Tm(IO₃)₃
Band-gap energy: 4.1 eV

Zn₂GeO₄
Band-gap energy: 4.68 eV

CuAl0.5Ga0.5O2
Band-gap energy: 2.84 eV

CsBa₂Nb₃O₁₀
Band-gap energy: 3.25 eV

CaFeOS
Band-gap energy: 1.43 eV

Ba₈Al₂IrO₁₄
Band-gap energy: 0.7 eV

Sn0.97Ni0.03O2
Band-gap energy: 3.76 eV

CuYO₂
Band-gap energy: 3.5 eV

Zn₄B₆O₁₃
Band-gap energy: 5.8 eV

Ca₂SnO₄
Band-gap energy: 5.05 eV